Band gap
- MgTi2(PO5)2: 3.37 eV
- Na2SnO3: 4.2 eV
- CaMnO3: 1.55 eV
- KSrCO3F: 6.36 eV
- InSbMoO6: 2.9 eV
- CeO2: 3.2 eV